The band gap of KHgSb is around 0.2 eV. DyNiSb (E_g = 0.13 eV) is a narrow-gap material. Ca₅Sb₂(NH)₂'s band gap is approximately 1.88 eV. How wide is the band gap in Na₂CuSbS₃? It's about 1.8 eV. Gd₂InSbO₇ possesses a band gap of 2.9 eV. E_g(CsSbS₆) = 2.25 eV. E_g(Ag₅SbS₄) = 1.6 eV. Ba₂Sb₂O₂S₃ (E_g = 2.78 eV) is a semiconductor. USbTe is a metallic conductor, and has no band gap. Ba₃SnSb₂Se₈ exhibits a band gap of 0.97 eV.